Values from experiment

formula, source, unit cell
"NiI2C8H8N4 (I4/mmm, powder, tetragonal layered, 100 K)", measured, "a = 7.058 Å, c = 12.256 Å"
"CH7N7O4 (P-1, 293 K)", measured, c = 8.251 Å
CdCu2B2O6 (P21/c), measured, 10.79 Å³ per atom
"YbGeBiO5 (Pbca, 295 K)", measured, "a = 5.315 Å, b = 15.225 Å, c = 11.025 Å, 13.94 Å³ per atom"